Experiments find that Sr3Si2As4 (C2/c) has a unit cell of 26.78 Å³ per atom.
Experiments find that RbBS3 (P21/c) has a unit cell of a = 7.082 Å, b = 11.863 Å, c = 5.794 Å.
Experiments find that CrTe2 (P-3m1, powder) has a unit cell of a = 3.788 Å, c = 6.103 Å.
Experiments find that Sn0.98Mg0.02O2 (P42/mnm) has a unit cell of a = 4.728 Å, c = 3.18 Å.
Experiment gives CaCu3Cr4O12 (Im-3) a unit cell of a = 7.253 Å.
Experiments find that H5C6ICl2 (P21/c, 100 K) has a unit cell of 14.07 Å³ per atom.
Experiments find that SiO2 (P42/mnm, rutile type) has a unit cell of a = 4.18 Å, c = 2.668 Å.
Experiment gives SbSI (Pnma) a unit cell of a = 8.52 Å, b = 4.1 Å, c = 10.13 Å, 29.49 Å³ per atom.
Experiment gives La4P9Rh8 (Cmcm, 293 K) a unit cell of a = 13.031 Å, b = 18.932 Å, c = 5.767 Å, 16.94 Å³ per atom.
Experiment gives Ba6Co25S27 (Pm-3m) a unit cell of a = 10.033 Å, 17.41 Å³ per atom.
Experiments find that FeSe0.84S0.16 (P4/nmm, tetragonal) has a unit cell of a = 3.75 Å.
Experiment gives Cs6Bi4O9 (P-1) a unit cell of 24.97 Å³ per atom.
Experiments find that CuH4C5SN3 (P21, 293 K) has a unit cell of 12.08 Å³ per atom.
Experiments find that KLiMnS2 (I4/mmm) has a unit cell of a = 4.07 Å, c = 13.227 Å.
Experiment gives GdSn3 (Amm2) a unit cell of a = 4.355 Å, b = 4.404 Å, c = 22.044 Å, 26.43 Å³ per atom.
Experiments find that TiCoSb0.75Sn0.25 (F-43m, half-Heusler, MgAgAs type, 300 K) has a unit cell of a = 5.899 Å.